Reported measurements

Task: give the experimental result for C16H24Cl4CuN2 (C2, 293 K).
Answer: unit cell a = 10.542 Å, b = 7.244 Å, c = 13.903 Å

Task: give the experimental result for La (Fm-3m).
Answer: unit cell a = 5.304 Å, 37.30 Å³ per atom